Researchers measured Sr2Fe0.97Te0.89O6 (C2/m, 295 K) and found that its unit cell is b = 5.593 Å.
When Ca0.98Cu0.02TiO3 (Pnma, 295 K) is measured, the unit cell is c = 5.386 Å.
Researchers measured K3WS3ClO (Pca21) and found that its unit cell is a = 12.507 Å, b = 6.317 Å, c = 12.371 Å, 27.15 Å³ per atom.
When Ce0.3Gd0.7 (R-3m, 9-layer polytype) is measured, the unit cell is a = 3.618 Å.
Researchers measured RbNbO3 (Amm2, orthorhombic perovskite, 293 K) and found that its unit cell is a = 3.994 Å, b = 5.822 Å, c = 5.865 Å.
Researchers measured MgMoN2 (P63/mmc, powder) and found that its unit cell is a = 2.924 Å.
When RbV3O8 (P21/m, 110 K) is measured, the unit cell is b = 8.41 Å.
Researchers measured C6H11I3N2O (P21/c, 150 K) and found that its unit cell is a = 7.165 Å, b = 15.559 Å, c = 11.32 Å.
When SnH10Cl4O5 (C2/c) is measured, the unit cell is 12.80 Å³ per atom.
When AgSn0.9Bi0.1Se2 (Fm-3m) is measured, the unit cell is a = 5.695 Å.
When CrFeO3 (R-3c, 300 K) is measured, the unit cell is a = 5 Å, c = 13.607 Å.
Researchers measured BiH14C5N2Cl5 (P212121, 293 K) and found that its unit cell is a = 7.719 Å, b = 10.9 Å, c = 16.302 Å, 12.70 Å³ per atom.
When K3GaF6 (I4/m) is measured, the unit cell is a = 13.609 Å, c = 8.676 Å, 16.07 Å³ per atom.
Researchers measured SrCo2As2 (I4/mmm, powder, 295 K) and found that its unit cell is a = 3.947 Å, c = 11.801 Å.
When PrLi0.56Sn2 (Cmcm, 200 K) is measured, the unit cell is a = 4.494 Å, b = 17.89 Å, c = 4.425 Å.
When CeFeGe3 (I4mm, 300 K) is measured, the unit cell is a = 4.337 Å.
When LaFeO3 (Pnma, powder) is measured, the unit cell is a = 5.551 Å, b = 7.854 Å, c = 5.545 Å.
Researchers measured Ba0.95Y0.05TiO3 (P4mm) and found that its unit cell is a = 3.991 Å, c = 4.029 Å.
When SrTiGeO5 (P21/c) is measured, the unit cell is 12.75 Å³ per atom.
Researchers measured RbH3Se2O6 (P212121) and found that its unit cell is a = 5.919 Å, b = 6.252 Å, c = 17.951 Å, 13.84 Å³ per atom.
When N2H10CdC6Cl4 (P21/c, 296 K) is measured, the unit cell is 12.26 Å³ per atom.
Researchers measured Co3Sn1.1In0.9S2 (R-3m) and found that its unit cell is a = 5.322 Å, c = 13.442 Å.
When C10H9Cl2NO5 (P21/c, 180 K) is measured, the unit cell is a = 7.726 Å, b = 19.379 Å, c = 15.249 Å.
Researchers measured C6H13PO3Se (Cc, 150 K) and found that its unit cell is 10.21 Å³ per atom.